Lu₂SO₂ is known to have a band gap of 4.48 eV. For nickel orthovanadate (Ni₃V₂O₈), the band gap is 2.29 eV.